Values from experiment

Nd1.6La0.4Zr2O7 (Fd-3m, for Nd) | experimental | ordered moment 1.2 μB
CrPO4 (Cmcm, powder, for Cr, 5 K) | experimental | ordered moment 2.5 μB
YbMnO3 (P63cm, on the 4b site, the larger of two, at 1.5 K, by neutron diffraction, on a powder, for Yb) | experimental | ordered moment 1.8 μB